SrTmCuS3 is a semiconductor with a bandgap of about 2.57 eV.

The bandgap of Tl2Au4S3 is about 1.63 eV.